B₂Ir₃Th
Band-gap energy: 0 eV

Fe₃Th₇
Band-gap energy: 0 eV

ThNiAsN
Band-gap energy: 0 eV

Th₃As₄
Band-gap energy: 0.43 eV

thorium
Band-gap energy: 0 eV

ThSeO
Band-gap energy: 1.65 eV